Experimental results

## BaEu2PtO5 (P-4b2)
Experimental results
unit cell: a = 6.657 Å, c = 5.896 Å, 14.51 Å³ per atom

## N(CH3)4CdBr3 (P63/m, hexagonal phase II, 250 K)
Experimental results
unit cell: a = 9.388 Å, c = 6.996 Å

## Nb0.1Ti0.9Se2 (P-3m1)
Experimental results
unit cell: a = 3.532 Å, c = 6.023 Å

## CaMgC2O6 (R-3)
Experimental results
unit cell: a = 4.811 Å, c = 16.047 Å, 10.72 Å³ per atom

## C2H2ON3 (P21/c, 170 K)
Experimental results
unit cell: 10.56 Å³ per atom

## FePt0.7Ni0.3 (P4/mmm)
Experimental results
unit cell: c = 3.663 Å

## CoAl2O4 (Fd-3m, ceramic, normal spinel, 300 K)
Experimental results
unit cell: a = 8.107 Å

## H5C3SN2ClO (Pbca, 296 K)
Experimental results
unit cell: a = 7.511 Å, b = 9.314 Å, c = 17.343 Å, 11.67 Å³ per atom

## Na3AsS4 (P-421c, powder, 298 K)
Experimental results
unit cell: a = 7.041 Å, c = 7.142 Å

## SrSn (Cmcm)
Experimental results
unit cell: a = 5.045 Å, b = 12.04 Å, c = 4.494 Å

## NdOF (R-3m, powder)
Experimental results
unit cell: a = 3.955 Å, c = 19.711 Å

## Ta0.5Hf0.5C (Fm-3m)
Experimental results
unit cell: a = 4.552 Å

## RbO3 (P21/c, 248 K)
Experimental results
unit cell: c = 8.746 Å

## FeBi4S7 (C2/m, 293 K)
Experimental results
unit cell: 24.51 Å³ per atom

## CuClLaNb2O7 (Pbam, powder, orthorhombic layered perovskite, 2 K)
Experimental results
unit cell: a = 7.756 Å, b = 7.751 Å, c = 11.714 Å

## K4BaV2S8 (Ibam, 153 K)
Experimental results
unit cell: a = 8.955 Å, b = 18.351 Å, c = 9.895 Å, 27.10 Å³ per atom